Values from experiment

Cs2NiO2 (I4/mmm): Shorter (apical) alkali–O distance in the AO5 pyramid with all Cs replaced by Rb (Rb2NiO2, x = 1), down from 3.03 Å in Cs2NiO2 | measured | value 2.87 A
NaAlSi (P4/nmm, powder, 295 K): Al-Si bond length under a pressure of 2.2 GPa at room temperature (absolute value; down from 2.5983 Å at 0.25 GPa) | measured | value 2.5635 A
FePSe3 (R-3, powder): Lattice constant a (hexagonal axes) of R-3 FePSe3 under 0.7 GPa of hydrostatic pressure at room temperature (literature value at ambient pressure: 6.265 A) | measured | value 6.238 A
SnP (I4mm): Lattice constant c (stacking direction) of the layered trigonal (P-3m1) polymorph of SnP, with two formula units per hexagonal cell | measured | value 6.04 A
NiO (R-3m, film): Cubic rock-salt lattice constant of an undoped NiO film, the reference for a series with 3 to 15% Fe that barely changes | measured | value 4.172 A
SiC (F-43m): Distance of dilute In atoms from the ideal substitutional Si site in 3C-SiC after room-temperature implantation (4e12 cm-2): upper end of the reported range 0.12-0.20 A. It is an off-site displacement, not a bond-length change, and falls to the vibrational amplitude for implantation at 800 °C | measured | value 0.2 A
PbO (Pbcm, powder): Lattice constant c (layer repeat) of PbO in the tetragonal P4/nmm structure (litharge). The layer repeat of the Pbcm form (massicot) is a = 5.893 A | measured | value 5.023 A
BiI (C2/m, 300 K): Lattice constant a of alpha-Bi4I4 (C2/m, double-layer stacking) at 300 K; it grows by 0.143 A to 14.394 A in beta-Bi4I4 (C2/m, single-layer stacking) at 310 K | measured | value 14.251 A
WO3 (P21/c, 1200 K): Lattice constant c (one octahedron high) of the tetragonal P4/nmm phase of WO3 at 1200 K | measured | value 3.9348 A
TiZnO3 (R-3, powder): Shorter of the two (Zn,Mg)-O bond lengths, averaged over Zn and Mg on the shared site, in ilmenite ZnTiO3 with 80% of the Zn replaced by Mg (absolute length; 2.053 A at 20% Mg) | measured | value 2.027 A
ZrO2 (P42/nmc, nanostructure): In-plane edge of the pseudo-fluorite cell (√2 times the standard P42/nmc a) of tetragonal ZrO2 with 7 mol% Sc2O3 (13% of cations Sc), 10 nm crystallites; slightly up from 5.08561 Å at 1 mol% Sc2O3 | measured | value 5.0927 A
AlNi3 (Pm-3m, polycrystal, 20 K): Mo-Al second-shell distance (6 Al) around Mo in Ni3Al with 2 at.% Mo, by EXAFS at 20 K, uncertain by 0.02 A. Mo was found on the Al site, not the Ni site | measured | value 3.58 A
Al (Fm-3m, film, 295 K): Nearest-neighbour Ti-Al distance around substitutional Ti in fcc Al with 15 at.% Ti, at room temperature (absolute bond length, +/- 0.005 A) | measured | value 2.8 A
CuWO4 (P-1, powder, pressure; setting, 295 K): Lattice constant b of triclinic CuWO4 compressed to 0.7 GPa (5.845 A at ambient pressure; setting with a about 4.7, b about 5.8 and c about 4.9 A) | measured | value 5.827 A
FeSe2 (Pnnm): Lattice constant a (Pnnm) under 32 GPa at room temperature (4.801 A at ambient pressure) | measured | value 4.488 A
SiO2 (P3221): Lattice constant a of alpha-quartz under 4.79 GPa of hydrostatic compression; it shrinks from 4.91296 A at ambient pressure | measured | value 4.7409 A